Gd4O4Se3 exhibits an energy gap of around 1.46 eV.

BiGdO3 exhibits an energy gap of 2.25 eV.